K4GeP4S12
Forbidden gap: 3.0 eV

CaKFe4As4
Forbidden gap: 0 eV

KGaGeSe4
Forbidden gap: 2.32 eV

KClO4
Forbidden gap: 6.0 eV

KBiO3
Forbidden gap: 2.04 eV

K(NiS)2
Forbidden gap: 0 eV